Table 8. Band gap of some solids
Material	Eg (eV)
LaRu₄P₁₂	0
Ba₂La₂Zn(WO₆)₂	3.75
LaPd₂As₂	0
LaSi₁₀	0